compound & method & ordered moment [μB] \\
\hline
La2Ni7 (P63/mmc, hexagonal Ce2Ni7 type, for Ni) & experiment & 0.12 \\
PuBi (Fm-3m, for Pu) & experiment & 0.5 \\
Ba2YFe3O8 (P4/mmm, powder, for Fe, 295 K) & experiment & 3.49 \\
Nd2ZnIrO6 (P21/c, powder, monoclinic double perovskite, for Ir, 1.8 K) & experiment & 0.72 \\
TbNi4Si (Cmmm, powder, for Tb, 1.5 K) & experiment & 8.66 \\
Fe0.85Co0.15Pt (P4/mmm, 22 nm, L1_0 ordered, for Co, 300 K) & experiment & 1.46 \\
Ba3SbFe3Si2O14 (P321, powder, for Fe, 1.8 K) & experiment & 4.26 \\
Tb3Co3.25Al0.75 (Cmcm, for Co, 1.5 K) & experiment & 0.28 \\